Laboratory data

formula, source, value [× 10⁻¹¹ per Pa]
"Si (Fd-3m, 295 K): piezoresistance coefficient π12 (relative change of the resistivity along [100] per unit of tensile stress along [010]; positive means that it rises) of lightly doped p-type silicon, at room temperature", measured, -1.1